For La3InO, the band gap is zero. The accepted value for the band gap of LaErS3 is around 1.6 eV. For LaTl3, the band gap is zero. La3Pt4 has no band gap: it is a metal. Lanthanum has a band gap of 0 eV. It is a metal. For LaMgZn2, the band gap is zero. The band gap of lanthanum orthoniobate is about 4.35 eV. Take the band gap of La0.92Bi1.08S3 to be approximately 0.98 eV. What is the band gap of Ge2Ir2La? It has none, as it is a metal. For La2NiO4, the band gap is around 4.0 eV.